UB2 is a metal ($E_g$ = 0 eV).

The gap of Ni2SnU2 is 0 eV, as it is metallic.

UNi2Ge2 is metallic, so its gap is 0 eV.

For UAu2Al, the gap is zero.